For Sr2SnS5, the bandgap is about 2.38 eV. Sn2S3 (E_g = 1.1 eV) is a semiconductor. The valence and conduction bands of NaSnAsS4 are separated by around 2.17 eV. Another example is Ca2Sn, with a bandgap of approximately 0.9 eV.